Forbidden gap
- La0.75Y0.25: 0 eV
- LaS0.813Se0.187F: 2.53 eV